| Crystal | E_g (eV) |
|---|---|
| LaCrSb3 | 0 |
| LaNiSn | 0 |
| SrLa2Ti3O10 | 3.14 |
| LaRh2As2 | 0 |
| LaPt2B2C | 0 |
| LaNi5 | 0 |